Table 5. Band gap of some solids
Material	Eg (eV)
Sn₂SbS₂I₃	1.5
HgI	2.37